YCuOSe has a 2.58 eV energy gap.

Copper diphosphide is characterized by an energy gap of 1.55 eV.